IrSb2 is characterized by an energy gap of 0.98 eV. Ba2InSbSe5 (E_g = 1.92 eV) is a semiconductor. Sb2Se1.5Te1.5 and Al0.8Ga0.2Sb have energy gaps of 0.09 and 1.49 eV, respectively. CdAl2S4 is a wide-gap material with an energy gap of 4.2 eV. Pd16S7 is metallic, so its energy gap is 0 eV.